For ZnIn2S4 (hexagonal), $E_g$ = 2.29 eV. AuIn5Te8 exhibits a bandgap of 0.77 eV. NdInO3 exhibits a bandgap of 4.13 eV. What is the bandgap of CePdIn? It has none, as it is a metal. UPdIn is a metallic conductor, and has no bandgap. Hg5In2Te8 has a 0.7 eV bandgap. $E_g$(CuIn2Se3.5) = 1.22 eV. Cs2InAgBr6 is a semiconductor with a bandgap of approximately 2.36 eV. What is the bandgap of CaIn2S4? It is about 1.98 eV. Consider AgIn0.95Sn0.05O2, which has a bandgap of about 2.05 eV.